K2BaP2S6
Band gap: 4.1 eV

Ba1.724H2.447Cl
Band gap: 3.1 eV